E_g(MgY2S4) = 2.38 eV. MgGeO3 has a band gap of 5.68 eV. Mg2Ge0.2Si0.8 is a semiconductor. Its band gap is 0.79 eV. The valence and conduction bands of MgY6Si2S14 are separated by 2.26 eV.